Cs2FeP2Se6 has a 2.02 eV band gap. Take the band gap of Ba3Fe2O5Cu2S2 to be approximately 1.03 eV. Take the band gap of FeAs2 to be about 0.2 eV. Hf3Fe(CuS4)2 possesses a band gap of about 0.22 eV. For BiFeWO6, Eg = 2.35 eV. The band gap of PrFeO3 is 1.99 eV.